Band gap
- Bi2Sn2O7: 2.75 eV
- Ca3Pd4Bi8: 0 eV
- Na3BiO4: 2.61 eV
- BaBiTe3: 0.26 eV
- Bi2ZnOB2O6: 3.03 eV
- Bi2BrIO2: 1.86 eV
- BiRh: 0 eV
- Bi2Se3: 0.27 eV
- Sb0.4Bi0.6SeI: 1.34 eV
- Bi3Te: 0 eV